Table 9. Band-gap energy of some solids
Material	$E_g$ (eV)
Sn3PO4F3	4.31
sodium bismuthate (NaBiO3)	2.6
Bi2O2(BO2(OH))	2.85
BiPO4 (P21/c)	3.85